Measurements on PrCuAs2 (P4/nmm, powder) yield a unit cell of a = 4.008 Å.
Measurements on CsFeAgF6 (Pnma) yield a unit cell of a = 7.338 Å, b = 7.564 Å, c = 10.554 Å, 16.27 Å³ per atom.
Measurements on LaSn3 (Pm-3m) yield a unit cell of a = 4.782 Å, 27.34 Å³ per atom.
Measurements on Sn4SI6 (C2/m) yield a unit cell of 35.67 Å³ per atom.
By experiment, one obtains for Cs7Fe7P8O34 (P21/c) a unit cell of 16.01 Å³ per atom.
By experiment, one obtains for C42H40F4N4S2 (P-1) a unit cell of a = 7.103 Å, b = 8.077 Å, c = 17.592 Å.
By experiment, one obtains for C10H7F2O2 (P-1, 203 K) a unit cell of 10.56 Å³ per atom.
By experiment, one obtains for C7H6FNO4 (C2/c, 293 K) a unit cell of 10.25 Å³ per atom.
Measurements on K2CuSO4Br2 (Pnma, orthorhombic Pnma, Pnma setting) yield a unit cell of a = 7.73 Å, b = 6.3 Å, c = 16.43 Å.
Measurements on Y2Ge2O7 (P43212) yield a unit cell of c = 12.376 Å.
Measurements on Pb3O4 (P42/mbc) yield a unit cell of a = 8.811 Å, c = 6.563 Å.
Measurements on K2CoCl4 (Pna21) yield a unit cell of a = 26.838 Å, b = 12.406 Å, c = 7.262 Å, 28.78 Å³ per atom.